What is the band gap of Nd2SO2? It is 4.28 eV.

Neodymium is metallic, so its band gap is 0 eV.

Neodymium orthochromite (NdCrO3) is a wide-gap material with a band gap of about 3.1 eV.

The band gap of NdCoAsO is 0 eV, as it is metallic.